Take the band gap of Cu0.735Ga0.71Ge0.285S2 to be around 2.11 eV. Dy(FeGe)2 is metallic, so its band gap is 0 eV. Cs4GeP4Se12 (E_g = 2.0 eV) is a semiconductor. The band gap of EuPt4Ge12 is 0 eV, as it is metallic.